Laboratory data

compound & method & value [1e-4 per GPa] \\
\hline
Mg (P63/mmc, powder, 300 K): Initial slope of the axial ratio c/a of hcp Mg (1.624 at zero pressure) with pressure, the linear term of a quadratic fit up to 18.6 GPa, under near-hydrostatic compression rather than biaxial strain; negative means c/a falls on compression & experiment & -9.3 \\